What is the bandgap of EuNi2P4? It has none, as it is a metal.

Li0.062Ni0.938O is characterized by a bandgap of about 3.89 eV.